Tellurium(VI) oxide (TeO3) is a wide-gap material with a bandgap of 3.25 eV. Cr2Ge2Te6 is a semiconductor with a bandgap of 0.6 eV. The accepted value for the bandgap of CsTe2O6 is 1.36 eV. $E_g$(dicopper telluride) = 1.04 eV.